The band gap of Cs3Sb0.48Bi1.52Cl9 is 2.88 eV. Na3BiO4 is characterized by a band gap of 2.61 eV. Bismuth telluroiodide (BiTeI) (Eg = 0.38 eV) is a narrow-gap material. PtBiTe is metallic, so its band gap is 0 eV.